The energy gap is 0 eV for Ce7Rh3, 0.07 eV for Ce3Sb4Au3, 0.75 eV for CeCd3P3 and 1.8 eV for BaCeCuS3.